{"formula": "KTaO3 (Pm-3m): Relative change of the cubic lattice constant per unit Li fraction, (1/a) da/dx, in K1-xLixTaO3 at room temperature for x from 0 to 0.07 (negative means the lattice contracts with Li)", "source": "experimental", "value [per unit x]": -0.0048}